Chromium antimony triselenide ($E_g$ = 0.7 eV) is a semiconductor. Going from ZnCr2Se4 to gadolinium orthochromite, the bandgap rises from 1.28 eV to 3.21 eV. Silver chromium dioxide has a 1.68 eV bandgap.